With a bandgap of 0.2 eV, Bi0.3Sb1.7Te3 is a narrow-gap material. Consider Bi1.1Sb0.9Te2S, which has a bandgap of approximately 0.36 eV. Lanthanum monotelluride (LaTe) has a bandgap of 0 eV. It is a metal. What is the bandgap of ditellurium bromide? It is 0.6 eV. What is the bandgap of cerium(III) telluride? It is 1.2 eV. With a bandgap of 4.1 eV, calcium telluride (CaTe) is a wide-gap material. Consider CsZnErTe3, which has a bandgap of 2.12 eV. Tellurium exhibits a bandgap of 0.33 eV. How wide is the bandgap in Cd0.9716Zn0.0284Te? It's about 1.53 eV. K2Cd3Te4 is a semiconductor with a bandgap of 2.26 eV.